Table 8. Energy gap of some solids
Material	$E_g$ (eV)
Rb₂SnBr₃Cl₃	3.14
RbPb₂Cl₂Br₃	3.62
Rb₃Sb₂Br₉	2.48
RbCl	8.29